Consider Bi2YO4Cl, which has a gap of 2.5 eV.

It takes 2.63 eV to lift an electron across the gap of BaCrO4.

Sr2ZnMoO6 is characterized by a gap of approximately 2.7 eV.

La3InO is a metallic conductor, and has no gap.

For NiWO4, the gap is 2.97 eV.

With a gap of approximately 5.9 eV, BaTeH2(OF2)2 is an insulator.

Take the gap of Cs2HgSe2(H2O)2 to be about 2.4 eV.

ReO3 has no gap: it is a metal.

Cr2O3 has a 3.4 eV gap.

How wide is the gap in LaTaO2N? It's about 1.9 eV.